Values from experiment

[experimental] LiLa2RuO6 (P21/c, powder, (P21/n setting): Linear compressibility of the b axis (P21/n setting) of La2LiRuO6 under hydrostatic pressure, not biaxial strain: -(1/b)(db/dP), positive meaning the axis shortens as pressure rises: value = 2.41 10^-3 GPa^-1